Bi2TeO5 exhibits a gap of 3.21 eV.

With a gap of approximately 0.6 eV, V2O3 is a semiconductor.

With a gap of 4.6 eV, Sr2SnO4 is a wide-gap material.

What is the gap of Te2V2O9? It is 2.0 eV.